Cs₂ZnGe₃Te₈ has a 1.07 eV band gap.

Cs₂LiVO₄ has a wider band gap (3.7 eV) than CsPbBr2.1Cl0.9 (2.47 eV).

What is the band gap of CsBa₂GeS₄Cl? It is approximately 3.33 eV.

Another example is CsCdInTe₃, with a band gap of about 1.78 eV.

CsCu₂Br₃ possesses a band gap of 3.89 eV.